CeInCu₂ is metallic, so its forbidden gap is 0 eV. The forbidden gap of Ce₃Sb₄Au₃ (0.07 eV) is narrower than that of Cu₂CeSe₃ (0.22 eV). Ce has no forbidden gap: it is a metal. For CeFe₉Si₄, the forbidden gap is zero. What is the forbidden gap of CeNiGe₃? It has none, as it is a metal.